The conduction band of CsCuS6 lies 2.2 eV above its valence band.

For Cs2ZnGe3Se8, the gap is about 2.31 eV.

The gap in CsPbBr0.3Cl2.7 amounts to 2.86 eV.

With a gap of 1.8 eV, cesium hexabromotitanate (Cs2TiBr6) is a semiconductor.